CeCu₂Ge₂ is a metallic conductor, and has no band gap. CeBRh₃ has no band gap: it is a metal. What is the band gap of Ce₂S₃? It is 2.0 eV. CeAl₃Ni₂ has a band gap of 0 eV. It is a metal. Ce₃Al has a band gap of 0 eV. It is a metal. CePtSi₂ is a metal (E_g = 0 eV). What is the band gap of CeRhSn₂? It has none, as it is a metal. The band gap of Cs2NaLu0.995Ce0.005Br6 is 6.46 eV. The band gap of CeFe₂Ge₂ is 0 eV, as it is metallic. CeFe₂Al₁₀ is characterized by a band gap of around 0.06 eV.